Na2Ga2GeS6 is characterized by an energy gap of 3.29 eV.

Another example is Ba2GaSe4, with an energy gap of 1.63 eV.

How wide is the energy gap in GaTe0.65Se0.35? It's around 1.8 eV.

The energy gap of ZnGaTe2 (1.2 eV) is narrower than that of (Al0.17Ga0.83)2O3 (4.98 eV).

Ga0.997B0.003Se ($E_g$ = 1.96 eV) is a semiconductor.

Li5GaSe4 is a wide-gap material. Its energy gap is 3.2 eV.

The energy gap in LiGaGe2Se6 amounts to approximately 2.64 eV.

Zn2InGaO5 is characterized by an energy gap of 3.23 eV.

How wide is the energy gap in LiGa0.55In0.45Te2? It's 1.84 eV.